Table 5. Band gap of some solids
Material	E_g (eV)
SrLaCuS3	1.86
Cs2NaLa0.995Ce0.005Br6	5.95
LaTmS3	1.6
LaPb3	0
LaFe2As2	0
LaErS3	1.6
La2PbSe4	1.26
LaOs4As12	0
La	0
LaSF	2.8